| Material | Eg (eV) |
|---|---|
| BaTa2O6 | 4.1 |
| Cd2BiVO6 | 2.78 |
| Bi2Ti2O7 | 3.0 |
| BaAl2B2O7 | 6.19 |
| PrMnO3 | 1.0 |
| ThSO | 2.22 |
| Ba3(VO4)2 | 3.8 |
| SrGa2O4 | 4.7 |
| Sr2ZnGe2OS6 | 3.3 |
| CuTa2O6 | 2.4 |